{"formula": "Al (Fm-3m): pressure needed to raise the melting point by 1 K (dP/dT, the inverse of the melting slope), between 1 bar and 2 kbar", "source": "experimental", "value [bar/K]": 166}